Some typical values of the bandgap are 1.6 eV for BaSe3, 4.5 eV for BaZr0.8Sn0.2O3, 3.4 eV for BaTi2O5, 2.94 eV for Ba2In2O5, 1.43 eV for Ba4SiSb2Se11, 1.55 eV for Cu2BaSnSe3S, 0 eV for Ba, 2.17 eV for BaHfN2, 1.63 eV for Ba(CuSe)2 and 0 eV for NbBe2.